Experimental results

## ZrH (P42/mmc, powder): Factor by which the hydrogen optical phonon energies of gamma-ZrH are multiplied under 17.5 kbar (1.75 GPa) of hydrostatic pressure, relative to ambient pressure. Above 1 means stiffening: the bands rise uniformly by about 3%
Measured results
value: 1.03 ratio, E(17.5 kbar)/E(ambient)